Energy gap
- cadmium titanium oxide: 2.8 eV
- LiNb0.3Ta0.7O3: 4.09 eV
- BaTeH2(OF2)2: 5.9 eV
- BaBiClO2: 3.71 eV
- MgCu2O3: 1.0 eV
- Al0.2Ga1.8O3: 4.79 eV
- Zn3V2TeO10: 2.96 eV
- Mg(SbO3)2: 4.05 eV
- BaZr0.5Sn0.5O3: 4.2 eV
- neodymium orthoferrite (NdFeO3): 2.06 eV